B₄C
Bandgap: 2.09 eV

NbB
Bandgap: 0 eV